Some typical values of the gap are 2.81 eV for Bi2InTaO7, 2.83 eV for Cs3Sb1.48Bi0.52Cl9, 2.6 eV for NaBiO3, 1.41 eV for HgBi2S4, 3.85 eV for BiPO4 (P21/c), 2.62 eV for Bi0.6Dy0.4VO4, 0 eV for UBi2, 2.86 eV for Bi12SnO20, 1.63 eV for LiBiO3 and 0 eV for BiNa.